CaMoO4 (I41/a, 1.8 K): Axial zero-field splitting parameter b20 (= D) of the S = 7/2 spin of an isolated Gd3+ ion on the Ca site of CaMoO4 at 1.8 K, dilute limit (0.015 wt% Gd2O3 in the melt); negative means the Sz = ±7/2 states, with the moment along c, lie lowest | measured | value -2632 MHz